Band gap
- TbV2BiO8: 2.62 eV
- C24H56BiI9N4: 1.58 eV
- BaBiSe3: 0.9 eV
- NaBi(WO4)2: 3.47 eV
- Cs3Bi2Br4.48Cl4.52: 2.78 eV
- BiAgOS: 1.5 eV